Eg(NiS) = 0.15 eV. The band gap of EuFBiS2 is 0 eV, as it is metallic.